Measured properties

composition, source, unit cell
"GdFeTeO6 (P-31c, powder, rosiaite-type superstructure)", experimental, "a = 5.166 Å, c = 9.852 Å"
"Ni3Sn2 (Pnma, powder)", experimental, "a = 7.121 Å, b = 5.193 Å, c = 8.145 Å"
"Mn(NH3)6Cl2 (Fm-3m, powder, 295 K)", experimental, a = 10.26 Å
"Cs2ZrCl6 (Fm-3m, powder, 300 K)", experimental, a = 10.433 Å
"CeRh3C (Pm-3m, powder, cubic perovskite)", experimental, a = 4.146 Å
Sb2S2O9 (P41212), experimental, "a = 6.59 Å, c = 17.04 Å, 14.23 Å³ per atom"
NdS2 (P4/nmm), experimental, "a = 4.022 Å, c = 8.031 Å, 21.65 Å³ per atom"
"AgLaSiS4 (P21/c, 298 K)", experimental, b = 10.556 Å
"Tb3BWO9 (P63, powder, hexagonal, 300 K)", experimental, "a = 8.539 Å, c = 5.361 Å"
LuTlCu4 (F-43m), experimental, a = 7.125 Å
V4GaS8 (R3m), experimental, "a = 6.799 Å, c = 16.782 Å, 17.23 Å³ per atom"
"K2IrCl6 (Fm-3m, powder)", experimental, a = 9.772 Å
K2NaIn0.98Ce0.02F6 (Fm-3m), experimental, a = 8.545 Å
"Li1.4Nb0.4Fe0.2O2 (Fm-3m, powder, cation-disordered rocksalt)", experimental, a = 4.203 Å
"ZrScMo2VO12 (Pbcn, ceramic, orthorhombic Sc2Mo3O12-type, Pbcn setting, 300 K)", experimental, "a = 13.166 Å, b = 9.494 Å, c = 9.586 Å"
"C10H6Br2Cl4CuN2 (C2/c, 170 K)", experimental, "a = 8.166 Å, b = 12.708 Å, c = 14.591 Å"
"AlC3NSeSCl5 (P21/c, 293 K)", experimental, 22.56 Å³ per atom
"Mn2Sb (P4/nmm, powder, tetragonal Cu2Sb-type, 300 K)", experimental, "a = 4.077 Å, c = 6.543 Å"
"C4H8O5N2 (P21/c, 170 K)", experimental, 9.08 Å³ per atom
"Yb2O3 (Ia-3, powder)", experimental, a = 10.433 Å
ThFe3 (R-3m), experimental, "a = 5.181 Å, c = 25.2 Å, 16.27 Å³ per atom"
NdGaGe2O7 (P21/c), experimental, 12.31 Å³ per atom
"BaYbSi4N7 (P63mc, hexagonal BaYbSi4N7 type)", experimental, "a = 6.031 Å, c = 9.82 Å"
"PrCoPO (P4/nmm, powder, 1111-type tetragonal, 300 K)", experimental, "a = 3.921 Å, c = 8.212 Å"